Cs₂TiAg₂S₄ is known to have a forbidden gap of 2.44 eV. The accepted value for the forbidden gap of LiBa₂GaS₄ is 3.54 eV. It takes 2.24 eV to lift an electron across the forbidden gap of Sr₂FeGe₂S₆O. How wide is the forbidden gap in GdScS₃? It's approximately 2.1 eV. It takes 2.5 eV to lift an electron across the forbidden gap of ZnYb₂S₄. TmMo₆S₈ is a metal, with no forbidden gap.